Experiments find that CdTe (P63mc) has a unit cell of a = 4.57 Å, c = 7.47 Å. Experiment gives C12H16Cl2CuN4O8 (P-1, 293 K) a unit cell of 9.97 Å³ per atom.